ErPd2Sn is a metallic conductor, and has no band gap.

The band gap of YPd2Si2 is 0 eV, as it is metallic.

The band gap of Ca3Pd4Bi8 is 0 eV, as it is metallic.

The band gap of Nb2PdS5 is 0 eV, as it is metallic.

La7Pd3 has a band gap of 0 eV. It is a metal.

Potassium tetrabromopalladate possesses a band gap of 1.82 eV.

The accepted value for the band gap of BaPd(SeO3)2 is about 2.15 eV.

YPd3 has a band gap of 0 eV. It is a metal.

SrPd3O4 is a narrow-gap material. Its band gap is approximately 0.22 eV.

CaPd2Bi2 is metallic, so its band gap is 0 eV.